Take the band gap of LaMg0.6667Ta0.3333O3 to be 4.6 eV. Take the band gap of Ca2InSbO6 to be 4.5 eV.